Ca5Ga2Sb6 ($E_g$ = 0.43 eV) is a narrow-gap material. The energy gap in Ca3Ti2O7 amounts to about 3.94 eV.